Tl2Hg3Te4 is a semiconductor with a bandgap of around 0.9 eV.

Cu2HgSnS4 is a semiconductor with a bandgap of 0.9 eV.

The bandgap is 2.7 eV in Hg3Te2Br2, against 2.6 eV in Hg3Te2UCl6.

What is the bandgap of MnHg? It has none, as it is a metal.

The conduction band of TlHgCl3 lies 2.74 eV above its valence band.